Sm is metallic, so its bandgap is 0 eV.

Another example is Sm2O3, with a bandgap of 5.0 eV.

How wide is the bandgap in Sm2Ti2S2O5? It's 2.0 eV.

The conduction band of SmTaO4 lies 3.68 eV above its valence band.

For SmNbO4, the bandgap is 4.95 eV.

With a bandgap of 2.29 eV, CuSm3GeS7 is a semiconductor.